| Compound | E_g (eV) |
|---|---|
| U3Bi4Ni3 | 0.1 |
| Hg4BiS2Cl5 | 2.52 |
| KPbBiSe3 | 0.58 |
| Bi1.5Sb0.5Te1.7Se1.3 | 0.24 |
| Cs2BiAgCl6 | 2.77 |
| AgBi(PSe3)2 | 1.4 |
| PbBr2 | 4.23 |
| CsPbBr2Cl | 2.57 |
| Cs2SnCl2.57Br3.43 | 3.51 |
| Cs2SnCl5.6Br0.4 | 3.87 |